The valence and conduction bands of Sr₂NiWO₆ are separated by 3.17 eV.

Bi₁₂TiO₂₀ exhibits a bandgap of around 3.1 eV.

E_g(ErV₂BiO₈) = 2.63 eV.

LaFe0.5Mo0.5O3 is known to have a bandgap of 2.03 eV.

ZnFe₂O₄ is characterized by a bandgap of 1.9 eV.

MgNb₂O₆ is characterized by a bandgap of 4.2 eV.